The band gap of Na8Si46 is 0 eV, as it is metallic.

Take the band gap of Li2ZnSiS4 to be about 3.9 eV.

Na2SrSiS4's band gap is 3.87 eV.

What is the band gap of Ba8Si46? It has none, as it is a metal.